Cs₃Cu₂I₅ is characterized by a gap of 3.8 eV.

CuN₃ is a wide-gap material. Its gap is about 4.17 eV.

CuIn2Se3.5 and Cu₇GeSe₅I have gaps of 1.22 and 1.37 eV, respectively.